zinc molybdate (ZnMoO4)
Band gap: 3.22 eV

UCo2Zn20
Band gap: 0 eV

Sr2Ni0.4Zn0.6TeO6
Band gap: 3.86 eV

InGaZn9O12
Band gap: 3.02 eV

Na2ZnGe2S6
Band gap: 3.25 eV

Zn2Te3O8
Band gap: 3.75 eV

trizinc diphosphide
Band gap: 1.5 eV

Cu1.95Zn1.1Sn0.96Se4
Band gap: 1.01 eV

Ag2ZnSiS4
Band gap: 3.28 eV

copper zinc silicon selenide
Band gap: 2.2 eV